Hf2Se3S's band gap is 1.35 eV. NiHf2 has no band gap: it is a metal. For hafnium diselenide, the band gap is 1.13 eV. The band gap in K4Hf3Se14 amounts to 2.02 eV. CoHf2 has a band gap of 0 eV. It is a metal. AsHfOs is a metallic conductor, and has no band gap.